Some typical values of the band gap are 2.64 eV for Cs2NaVCl6, 3.83 eV for NaTePO5, 2.7 eV for Na6Pb3(PS4)4, 0.1 eV for NaOsO3, 0 eV for Pb3Na, 1.0 eV for Na2KSb, 2.7 eV for NaYbS2, 4.07 eV for NaLa(WO4)2, 2.38 eV for K2Na2Sn3S8 and 1.37 eV for Na3InP2.